Band gap
- UPd₂Al₃: 0 eV
- Al0.08In1.92Se3: 1.8 eV
- NiAl: 0 eV
- AlRu: 0 eV
- AlLa: 0 eV
- Al₄SiC₄: 2.5 eV